The conduction band of CuBS₂ lies 3.61 eV above its valence band. The band gap of OsSbS is 1.2 eV. How wide is the band gap in Ba₃ScInO₅Cu₂S₂? It's 2.41 eV. The band gap in In₄S₅ amounts to 0.9 eV. CuGa₃S₅ and Na₆Si₃S₈O have band gaps of 2.4 and 3.57 eV, respectively.